Band gap
- yttrium oxyfluoride: 7.2 eV
- yttrium niobate (YNbO4): 4.4 eV
- Bi2YO4Cl: 2.5 eV
- Al2Y: 0 eV
- Rh5Y: 0 eV
- CFe2Si2Y2: 0 eV